HfOs2 has an energy gap of 0 eV. It is a metal.

BaOs4Sb12 has no energy gap: it is a metal.

The energy gap in Cd2Os2O7 amounts to about 0.08 eV.

What is the energy gap of Sc6OsTe2? It has none, as it is a metal.

What is the energy gap of NdOs4Sb12? It has none, as it is a metal.

B2OsY has no energy gap: it is a metal.